SrLa4Ti4O15
Band gap: 3.82 eV

BaBi4Ti4O15
Band gap: 3.3 eV

SiHO0.14
Band gap: 2.47 eV

UO2
Band gap: 2.1 eV